compound, source, unit cell
"AgH4WS4N (I-4, powder)", measured, "a = 7.971 Å, c = 5.839 Å"
Bi2O3 (P-421c), measured, "a = 7.739 Å, c = 5.636 Å, 16.88 Å³ per atom"
YbPd3 (Pm-3m), measured, "a = 4.054 Å, 16.66 Å³ per atom"
"ZnC6O10N6H12 (P-1, 220 K)", measured, 9.57 Å³ per atom
"Rh2.04Mn1.12Sb0.88 (I4/mmm, film, 200 nm)", measured, c = 6.983 Å
"LaNi4Ga (P6/mmm, powder, hexagonal CaCu5 type, 300 K)", measured, "a = 5.071 Å, c = 4.064 Å"
Sr2CoGe2O7 (P-421m), measured, "a = 8.169 Å, c = 5.325 Å, 14.81 Å³ per atom"
PH3O4 (P21/c), measured, 10.14 Å³ per atom
"C14H12F4I2N2 (P21/c, 123 K)", measured, "a = 11.057 Å, b = 5.703 Å, c = 14.014 Å"
"SrV3O7 (Pmmn, 200 K)", measured, "a = 5.293 Å, b = 10.537 Å, c = 5.289 Å, 13.41 Å³ per atom"
PaCl4 (I41/amd), measured, "a = 8.377 Å, c = 7.481 Å, 26.25 Å³ per atom"
Gd3RuO7 (Cmcm), measured, "a = 10.643 Å, b = 7.345 Å, c = 7.38 Å, 13.11 Å³ per atom"